Band gap
- calcium bismuth titanate: 3.36 eV
- Ag2BiO3: 1.25 eV